| Crystal | $E_g$ (eV) |
|---|---|
| La₂TiZnO₆ | 3.9 |
| BaTiO₃ | 3.22 |
| PrTi₂Al₂₀ | 0 |
| Sr0.95Ti0.95Cu0.05O3 | 3.27 |
| Ti0.9532V0.0468O2 | 3.12 |
| FeTi | 0 |
| Ca0.98Mg0.02TiO3 | 3.44 |
| Bi0.5Na0.5TiO3 | 3.3 |
| La₂Ti₂O₇ | 3.8 |
| TiB | 0 |